Band-gap energy
- CuSm3GeS7: 2.29 eV
- Ho2S3: 2.58 eV
- Sr2CoGe2S6O: 2.77 eV
- Cu2CdGeS2.4Se1.6: 1.75 eV
- CuSbS2: 1.5 eV
- SbSI: 1.84 eV